Take the bandgap of Li₂ZnGeSe₄ to be around 2.5 eV.

Another example is Sn₂P₂Se₆, with a bandgap of about 1.73 eV.

How wide is the bandgap in SrZnSiSe₄? It's 1.93 eV.

PbTe0.45Se0.35S0.2 is characterized by a bandgap of 0.34 eV.

How wide is the bandgap in La₂Se₃? It's 2.3 eV.

What is the bandgap of Gd₂SnSe₅? It is around 1.7 eV.